{"formula": "UCoGe (Pnma, polycrystal)", "source": "experimental", "unit cell": "a = 6.848 Å, b = 4.207 Å, c = 7.23 Å"}
{"formula": "YCrO3 (Pnma, ceramic, orthorhombic distorted perovskite, Pbnm setting, 300 K)", "source": "experimental", "unit cell": "a = 5.244 Å, b = 5.524 Å, c = 7.536 Å"}